RbH (Fm-3m, powder, 300 K) | measured | unit cell a = 6.05 Å
Ge2W (Pnma) | measured | unit cell a = 6.399 Å, b = 3.445 Å, c = 8.544 Å
C5H7O6N5 (P-1, 294 K) | measured | unit cell 9.41 Å³ per atom
LiCaGaN2 (P21/c) | measured | unit cell a = 5.79 Å, b = 6.969 Å, c = 5.895 Å
K2SiO3 (P21/c) | measured | unit cell 16.80 Å³ per atom
K2NbCuSe4 (Fddd) | measured | unit cell a = 5.745 Å, b = 13.444 Å, c = 23.907 Å
H5C4N3O2 (P21/c, 294 K) | measured | unit cell 10.30 Å³ per atom
K5AuP2 (P63/mmc) | measured | unit cell a = 5.636 Å
CuAs7PS7Br (P21/c, 123 K) | measured | unit cell 25.70 Å³ per atom
CuAu4 (Fm-3m) | measured | unit cell a = 4.012 Å
C12H12Cl4CuN2 (P-1, 273 K) | measured | unit cell 11.58 Å³ per atom
CaCuGe2O6 (P21/c, 150 K) | measured | unit cell 11.71 Å³ per atom